## EuGa2Ge4 (Cmcm)
Measured results
unit cell: a = 4.157 Å, b = 11.268 Å, c = 13.155 Å

## ZrAs1.40Se0.50 (P4/nmm)
Measured results
unit cell: a = 3.747 Å, c = 8.072 Å

## La0.9Bi0.1FeO3 (Pnma, ceramic, orthorhombic perovskite, Pbnm setting)
Measured results
unit cell: a = 5.55 Å, b = 5.565 Å, c = 7.854 Å

## SnC2(SN)2 (P-1)
Measured results
unit cell: c = 10.242 Å

## CoS3N3O2 (P21/c)
Measured results
unit cell: 18.75 Å³ per atom

## Na3IrN6O12 (R-3m)
Measured results
unit cell: a = 7.967 Å, c = 14.812 Å, 12.34 Å³ per atom

## C3H7O2N (P212121, 293 K)
Measured results
unit cell: a = 5.784 Å, b = 6.033 Å, c = 12.341 Å, 8.28 Å³ per atom

## HgCl (I4/mmm)
Measured results
unit cell: a = 4.47 Å, c = 10.88 Å